Cs2AgBr2I is a wide-gap material with an energy gap of approximately 3.53 eV.

CsGaSnS4 has an energy gap of 3.02 eV.

E_g(Cs2Cd3Te4) = 2.45 eV.

Consider CsSnCl1.5Br1.5, which has an energy gap of 2.26 eV.

CsTaN2 has an energy gap of approximately 2.2 eV.

For CsEuBr3, E_g = 2.9 eV.

Another example is CsCuBr3, with an energy gap of 1.8 eV.

Cs2TeBr4I2 has an energy gap of about 1.73 eV.

The conduction band of CsSn0.66Ge0.34Br3 lies 1.9 eV above its valence band.

Consider K2CsSb, which has an energy gap of approximately 1.0 eV.